Gap
- CsYSiS4: 3.8 eV
- Cu(NCS)2: 1.3 eV
- Cu0.665Ga0.635Ge0.36S2: 2.28 eV
- hexaindium heptasulfide: 0.64 eV